The accepted value for the band gap of Ba2ZrTiO6 is around 3.3 eV.

The band gap in BaBi4Ti4O15 amounts to approximately 3.3 eV.